compound	formation enthalpy (experimental) [kJ/mol]
TlAgTe2 (I-4m2, 298 K)	-71.51
Zr2Ni7 (C2/m, by direct synthesis calorimetry)	-366